The valence and conduction bands of Mg0.375Mn0.625GeN2 are separated by around 2.7 eV.

BaZnGeSe4's band gap is 2.46 eV.

Barium digermanide and Ga2GeSnSe6 have band gaps of 1.0 and 1.98 eV, respectively.

It takes about 0.75 eV to lift an electron across the band gap of Mg2Ge0.4Si0.6.

Tl4GeS4 and CsBiGeS4 have band gaps of 2.1 and 2.28 eV, respectively.

YGeAu is a metal (Eg = 0 eV).

Li2Mg2Ge2S6 is characterized by a band gap of 3.18 eV.

Na2GeSe3 is a semiconductor. Its band gap is 2.6 eV.